Band-gap energy
- Mn(SbO₂)₂: 2.65 eV
- Ti0.95Sb0.05O2: 3.1 eV
- Zr₅Sb₃: 0 eV
- Cs₂AgSbBr₆: 1.64 eV
- Na₂CuSbS₃: 1.8 eV
- Ba₄In₈Sb₁₆: 0.1 eV
- ZnSb₂O₆: 3.38 eV
- SbNbO₄: 3.1 eV
- IrAsSb: 0.4 eV
- Sb₂Se₃: 1.2 eV